Laboratory data

RbCl (Fm-3m, 298.15 K) by measurement -> heat capacity 52.4 J/(mol K)
K2UO4 (I4/mmm, 298.15 K) by measurement -> heat capacity 156.5 J/(mol K)
Ho (P63/mmc, 298.15 K) by measurement -> heat capacity 27.2 J/(mol K)
RuSe2 (Pa-3, powder, 298.15 K) by measurement -> heat capacity 69.96 J/(mol K)
Se (P3121, 298.15 K) by measurement -> heat capacity 25.4 J/(mol K)